Forbidden gap
- Ca2Ge7O16: 5.5 eV
- CaMgSi: 0.26 eV
- CdEr2S4: 1.8 eV
- Li2Cd3(SeO3)4: 4.88 eV